Reported measurements

Researchers measured EuPd3S4 (Pm-3n, powder) and found that its unit cell is a = 6.676 Å.
Researchers measured Cd2GaAgS4 (Pmn21, 293 K) and found that its unit cell is a = 8.139 Å, b = 6.939 Å, c = 6.601 Å, 23.30 Å³ per atom.
When NaBSi3O8 (P-1, triclinic feldspar, B ordered in T1o, C-1 setting, 300 K) is measured, the unit cell is a = 7.839 Å, b = 12.373 Å, c = 6.807 Å.
Researchers measured OsS2 (Pa-3, 293 K) and found that its unit cell is a = 5.619 Å.
When VH2 (Fm-3m) is measured, the unit cell is a = 4.271 Å, 6.49 Å³ per atom.
When KReO4 (I41/a, powder, 295 K) is measured, the unit cell is a = 5.676 Å, c = 12.699 Å.
When Na3NiF6 (P21/c) is measured, the unit cell is 12.11 Å³ per atom.
Researchers measured PICl6 (P-421m) and found that its unit cell is a = 9.26 Å, c = 5.68 Å.
Researchers measured La3CuGeSe7 (P63) and found that its unit cell is a = 10.725 Å, c = 6.133 Å, 25.46 Å³ per atom.
When DyGa (Cmcm) is measured, the unit cell is a = 4.3 Å, b = 10.89 Å, c = 4.067 Å.
Researchers measured WSe1.96Te0.02 (P63/mmc, doped, 2H, 298 K) and found that its unit cell is a = 3.286 Å, c = 12.977 Å.
Researchers measured KTaN2 (Pbca, powder, 293 K) and found that its unit cell is a = 5.888 Å, b = 11.866 Å, c = 16.592 Å.
Researchers measured FeH11C6N2Cl4 (P21/c, 293 K) and found that its unit cell is 13.72 Å³ per atom.
Researchers measured Ba3Ta2Cd0.655Ni0.345O9 (P-3m1) and found that its unit cell is a = 5.841 Å, c = 7.199 Å.
Researchers measured YbH2 (Fm-3m) and found that its unit cell is a = 5.253 Å, 12.08 Å³ per atom.
Researchers measured PrB2ClO4 (P-1) and found that its unit cell is 13.12 Å³ per atom.